Ba2B5O9Cl
Band-gap energy: 6.56 eV

Cr3B2
Band-gap energy: 0 eV

BiB2O4(OH)
Band-gap energy: 4.28 eV

ruthenium diboride (RuB2)
Band-gap energy: 0 eV